Some typical values of the gap are 0 eV for AlTh₂, 0 eV for ThIrSi, 0 eV for ThGa₄Co, 0 eV for ThPt₂, 5.75 eV for ThO₂, 0 eV for ThSi₂, 3.21 eV for Ti0.995V0.005O2, 3.1 eV for Bi₃TiNbO₉, 3.52 eV for Li₂Ti₆O₁₃ and 3.36 eV for CaBi₄Ti₄O₁₅.